## SnS0.34Se1.66 (P-3m1)
Measured results
unit cell: a = 3.8 Å

## BeAu (P213)
Measured results
unit cell: a = 4.668 Å, 12.71 Å³ per atom

## CuNi(CN)4 (Cmcm, powder, 295 K)
Measured results
unit cell: c = 6.18 Å

## K3Sb5O14 (Pba2)
Measured results
unit cell: a = 7.153 Å, b = 24.211 Å, c = 7.322 Å, 14.41 Å³ per atom